HfGe is a metal, with no band gap. For Cu2BaGeSe4, E_g = 1.88 eV. The band gap of Ca3GeO (0.8 eV) is narrower than that of GeSe2 (2.5 eV). E_g(MgGeO3) = 5.68 eV. The valence and conduction bands of Fe2GeS4 are separated by around 1.36 eV. Si0.068Ge0.916Sn0.016 is a semiconductor whose band gap is 0.71 eV. K2FeGe3Se8 has a band gap of around 1.95 eV. What is the band gap of La4Ge3S6O6? It is 3.67 eV. The accepted value for the band gap of Cu1.95Zn1.00Ge0.37Si0.64Se4 is approximately 1.78 eV.